RbCu2VS4 is a semiconductor. Its band gap is around 1.45 eV.

For KCu3S2, Eg = 1.46 eV.

What is the band gap of LaTmS3? It is 1.6 eV.

The band gap of CuFeS2 is approximately 0.53 eV.